| Material | $E_g$ (eV) |
|---|---|
| Fe₂B₂O₅ | 3.6 |
| Zn₂Te₃O₈ | 3.75 |
| CaO | 7.0 |
| BiCuOS0.5Se0.5 | 0.89 |